C22H14 (P-1)
Band gap: 1.78 eV

Nb2CCl2
Band gap: 0 eV

C4H8N2O3
Band gap: 4.95 eV

C14H10
Band gap: 3.9 eV

C8H22N2O20
Band gap: 4.01 eV

C5H6IN3O2
Band gap: 2.53 eV

Zr3Al3C5
Band gap: 0 eV

CeRh3C
Band gap: 0 eV

CaCd2P2
Band gap: 1.58 eV

Ca2ZnN2
Band gap: 1.6 eV